For cerium nickel borocarbide (CeNi2B2C), the band gap is zero. Sr2Ni0.6Zn0.4TeO6's band gap is 3.8 eV. MgTi(NiSb)2 is a narrow-gap material. Its band gap is approximately 0.22 eV. YbNi2 is a metal ($E_g$ = 0 eV).